Some typical values of the band gap are 2.9 eV for Gd2InSbO7, 4.36 eV for Ga1.8In0.2O3, 0 eV for IrSn2, 1.0 eV for IrAs2, 0.26 eV for EuIr4In2Ge4 and 0 eV for UIr2Si2.